Take the band gap of KH2PO4 to be about 7.0 eV.

LiEuPSe4 has a band gap of 2.0 eV.

Take the band gap of Zn3Pb3TeP2O14 to be 4.9 eV.

PrOs4P12 has a band gap of 0 eV. It is a metal.